What is the bandgap of zinc monoarsenide (ZnAs)? It is around 0.9 eV. CsZnErTe₃ possesses a bandgap of approximately 2.12 eV. With a bandgap of 4.33 eV, Cs₃ZnI₅ is a wide-gap material. Ytterbium hexaboride has a 0.3 eV bandgap. Yb₂Ni₁₂As₇ is a metal (Eg = 0 eV). Ytterbium monotelluride (YbTe) is known to have a bandgap of approximately 1.8 eV.